The conduction band of Ba2YInTe5 lies approximately 1.36 eV above its valence band. With a bandgap of about 3.3 eV, GaInO3 is a wide-gap material. Take the bandgap of CuIn5Se8 to be 1.32 eV. The bandgap of LiGa0.55In0.45Te2 is 1.84 eV.